| Crystal | Gap (eV) |
|---|---|
| SrGeOS2 | 3.9 |
| In2Ge2O7 | 4.43 |
| SrCuO2 | 1.42 |
| Sr2CaTeO6 | 3.75 |